Values from experiment

Experiments find that Ta3AlC2 (P63/mmc, 293 K) has a unit cell of a = 3.1 Å, c = 19.2 Å, 13.32 Å³ per atom.
Experiment gives SrAu5 (P6/mmm) a unit cell of a = 5.627 Å, c = 4.616 Å, 21.10 Å³ per atom.
Experiment gives C15H8Cl4O (P1, 296 K) a unit cell of 12.71 Å³ per atom.
Experiments find that C20H20F6PS12 (P-1, 100 K) has a unit cell of 12.56 Å³ per atom.
Experiment gives HoMgSn (I4/mmm, powder) a unit cell of a = 4.358 Å, c = 15.784 Å.
Experiments find that SrAg2Ge2 (I4/mmm) has a unit cell of a = 4.45 Å, c = 10.85 Å.
Experiments find that H8C3NCl (P21/c, 293 K) has a unit cell of b = 14.89 Å.
Experiment gives LaInPd2 (P63/mmc, 293 K) a unit cell of a = 4.644 Å, c = 9.354 Å, 21.84 Å³ per atom.
Experiment gives YPo (Fm-3m) a unit cell of a = 6.251 Å, 30.53 Å³ per atom.
Experiment gives Cu1.97Zn0.98Ge0.09Si0.93Se4 (Pc) a unit cell of b = 6.736 Å.
Experiments find that C7H7ClO4 (P-1, 120 K) has a unit cell of a = 3.729 Å, b = 8.243 Å, c = 13.056 Å.
Experiments find that C20H20CdN6O9 (P-1, 293 K) has a unit cell of 10.30 Å³ per atom.